Experiments find that C12H14BiBr5N2 (P21/c, 293 K) has a unit cell of 14.25 Å³ per atom.
Experiments find that Ag2F (P-3m1) has a unit cell of a = 2.977 Å, c = 5.688 Å, 14.56 Å³ per atom.
Experiments find that K4H10C8O13 (C2, 135 K) has a unit cell of 11.05 Å³ per atom.
Experiments find that Ba13Si6Sn8As22 (I-42m, 296 K) has a unit cell of a = 14.486 Å, c = 13.551 Å, 29.01 Å³ per atom.